Experimental results

| compound | unit cell, lab-measured |
|---|---|
| AgGaO2 (R-3m, 3-layer polytype, powder) | a = 2.989 Å, c = 18.523 Å |
| CaSiPt (Pnma) | a = 7.115 Å, b = 4.336 Å, c = 7.232 Å |
| KZn2CdB2O6F (P-31c, 295 K) | a = 5.038 Å, c = 15.155 Å, 12.81 Å³ per atom |
| TiSi2 (P6422, film) | a = 4.71 Å, c = 6.53 Å |
| MnTe (P63/mmc) | a = 4.38 Å, c = 6.41 Å, 26.62 Å³ per atom |
| NaVS2 (R3m) | a = 3.346 Å, c = 21.02 Å, 16.98 Å³ per atom |
| TaSi2 (P6222) | a = 4.77 Å, c = 6.55 Å |
| Fe0.5Mg0.5Sb2O4 (P42/mbc, 300 K) | a = 8.547 Å, c = 5.919 Å |